What is the band gap of V₂O₃? It is about 0.6 eV.

Take the band gap of Sr₄V₂(Se₂O₇)₃ to be about 2.66 eV.

The conduction band of YVO₃ lies 1.7 eV above its valence band.

$E_g$(Ti0.995V0.005O2) = 3.21 eV.

ErV₂BiO₈'s band gap is 2.63 eV.

What is the band gap of V₃N? It has none, as it is a metal.

$E_g$(VAl(TeO₄)₂) = 2.9 eV.

BiZn₂VO₆ is characterized by a band gap of 2.4 eV.

Consider V₅O₉, which has a band gap of about 0.2 eV.

Take the band gap of Bi0.5Y0.5VO4 to be around 2.7 eV.